| Compound | Eg (eV) |
|---|---|
| ZnSnO₃ | 3.5 |
| Zn₂TiO₄ | 3.44 |
| BaZnBi₂ | 0 |
| NaLiZnS₂ | 3.41 |
| AuZn | 0 |
| K₂ZnSn₂Se₆ | 1.71 |